compound	value (measured) [Te atoms per formula unit]
NbTe2 (C2/m): Te content x in NbSe2-xTex (x = 2 is NbTe2) above which crystals keep the distorted 1T structure with its in-plane 1x3 reconstruction; with more Se, mixed phases and then a 1T/1H superlattice (0.64 <= x <= 0.89) form	1.1
Te2Pd (P-3m1): Lowest Te content x in PdSe(2-x)Te(x) at which the trigonal P-3m1 structure of PdTe2 is kept as Se replaces Te (55% of the Te replaced); at x = 0.8 and 0.7 a monoclinic C2/c phase forms instead	0.9